{"formula": "LiCeP4O12 (C2/c, 298 K)", "source": "experimental", "unit cell": "12.89 Å³ per atom"}
{"formula": "C4H2N (P21/c, 293 K)", "source": "experimental", "unit cell": "11.77 Å³ per atom"}
{"formula": "NbMnP (Pnma, orthorhombic Pnma, Pnma setting, 9 K)", "source": "experimental", "unit cell": "a = 6.166 Å, b = 3.533 Å, c = 7.22 Å"}
{"formula": "CaSiO3 (C2/c)", "source": "experimental", "unit cell": "a = 11.817 Å, b = 6.846 Å, c = 10.518 Å"}